CeCrGe3 is a metal, with no band gap. The band gap of LaGe is 0 eV, as it is metallic.